Band gap
- Li2B4O7: 10.1 eV
- Li2MnO3: 2.17 eV